Task: give the experimental result for H5C3SN3O4 (P-1, 288 K).
Answer: unit cell 10.5 Å³ per atom

Task: give the experimental result for CdH5C5NCl2O (C2/c, 293 K).
Answer: unit cell 12.9 Å³ per atom

Task: give the experimental result for BaNi2As2 (I4/mmm, ThCr2Si2-type tetragonal, 300 K).
Answer: unit cell a = 4.15 Å, c = 11.62 Å

Q: What unit cell has been measured for Fe(ReO4)2 (P-3m1, 295 K)?
A: a = 5.77 Å.